The conduction band of Ba1.9Eu0.1MgSi2O7 lies 6.89 eV above its valence band.

Ag2In2SiSe6 has a band gap of 1.68 eV.

Mn4Si7 is characterized by a band gap of 0.6 eV.

The band gap is 2.6 eV in Si6O3H6, against 1.08 eV in Ru2Si3 (orthorhombic).

With a band gap of around 3.8 eV, CsYSiS4 is a wide-gap material.